Gap
- Nb3B4: 0 eV
- SrNb2V2O11: 2.01 eV
- Nb5Sb4: 0 eV
- Ba5Nb4O15: 3.8 eV
- Nb2SC: 0 eV
- SrNb2O6: 4.18 eV
- NiNb3S6: 0 eV
- Nb3Ge: 0 eV
- Nb2PdS5: 0 eV
- LiNbO3: 4.0 eV